Tl₂Au₄S₃'s gap is around 1.63 eV. The gap is 2.58 eV in holmium sesquisulfide (Ho₂S₃), against 2.0 eV in La5Cu6.33O4S7. The valence and conduction bands of Tl₂Sn(AsS₃)₂ are separated by about 1.68 eV. Rb₆(PS₅)(P₂S₁₀) is a semiconductor with a gap of 2.3 eV. CdEr₂S₄'s gap is 1.8 eV. KInSnS₄ exhibits a gap of 2.3 eV. Thallium thiogallate is characterized by a gap of around 2.45 eV. The conduction band of Li0.6Ag0.4GaS2 lies approximately 3.4 eV above its valence band. The valence and conduction bands of lead hexathiohypodiphosphate are separated by about 2.57 eV.